Another example is thulium orthovanadate (TmVO4), with a bandgap of 3.7 eV.

Consider zinc iodate (Zn(IO3)2), which has a bandgap of around 3.9 eV.